SnTe(PbSe)₄
Band gap: 0.14 eV

Te
Band gap: 0.33 eV

Ge(BiTe₂)₂
Band gap: 0.2 eV

CsBi₄Te₆
Band gap: 0.1 eV

Zn₃Pb₃TeP₂O₁₄
Band gap: 4.9 eV

Ti₂Te₂P
Band gap: 0 eV